Table 2. Band gap of some solids
Material	Eg (eV)
TlV₆S₈	0
AuTl	0
TlErP₂Se₆	2.13
Tl₂SiS₃	2.6
thallium tetrathiophosphate	2.2
thallium selenide iodide	1.86
thallium thiogallate (TlGaS₂)	2.45
thallium indium diselenide (TlInSe₂)	1.21
Tl₄GeSe₄	1.6
thallium(I) sulfide	1.2